Some typical values of the forbidden gap are 0.28 eV for Mg3Sb1.5Bi0.5, 0.24 eV for Mg3Sb1.2Bi0.8, 0.95 eV for Cu₃SbSe₃, 0.56 eV for Ga0.832In0.168As0.134Sb0.866, 0 eV for SrCu₂Sb₂ and 3.7 eV for SbTaO₄.